It takes around 2.8 eV to lift an electron across the forbidden gap of Mg3N2. Take the forbidden gap of Mg3Sb1.2Bi0.8 to be 0.24 eV.